Values from experiment

- SnGa6Te10 (P3221, polycrystal, 97% dense, elastic): Debye temperature (experimental) 170.7 K
- Ti2Co (Fd-3m, calorimetric): Debye temperature (experimental) 392 K